The gap of ZnMoO4 (3.22 eV) is narrower than that of ZnCaOS (3.7 eV).

For Ag5Zn8, the gap is zero.

ZnYb2S4 is a semiconductor with a gap of about 2.5 eV.

Another example is ZnEuGeS4, with a gap of approximately 2.26 eV.

What is the gap of Cu2ZnSn0.5Si0.5S4? It is 1.7 eV.